Bandgap
- Na3Sn2ClF6: 3.88 eV
- Cu2.05Mn0.98Sn0.99Se4: 1.21 eV
- Ag3Sn: 0 eV
- Mg2SnS4: 2.05 eV
- K2Hg3Sn2S8: 2.4 eV
- Ba4Ga4SnSe12: 2.16 eV
- Cs2Sn0.25Ti0.75Br6: 1.81 eV
- BaSn3: 0 eV
- BaMnSnS4: 1.9 eV
- SnS2: 2.2 eV